For Ru₂Ge₃ (high-temperature), $E_g$ = 0.34 eV. For ruthenium diselenide (RuSe₂), $E_g$ = 0.9 eV. ZrRuAs is metallic, so its band gap is 0 eV. Elemental ruthenium is a metal ($E_g$ = 0 eV). For Cr₃Ru, the band gap is zero. For URuSn, the band gap is zero. What is the band gap of Nb0.6Ru0.4? It has none, as it is a metal. Ruthenium diboride (RuB₂) is metallic, so its band gap is 0 eV. For ZrRuSi, the band gap is zero. LaRu₂Si₂ is a metallic conductor, and has no band gap.